It takes about 3.74 eV to lift an electron across the energy gap of Cs5Cu3Cl6I2.

The valence and conduction bands of RhSeCl are separated by about 1.4 eV.

Eg(rubidium chloride (RbCl)) = 8.29 eV.

For thorium nitride chloride (ThNCl), the energy gap is 3.79 eV.

The conduction band of CuHgSCl lies approximately 1.52 eV above its valence band.

Gadolinium sesquichloride is a semiconductor with an energy gap of 0.85 eV.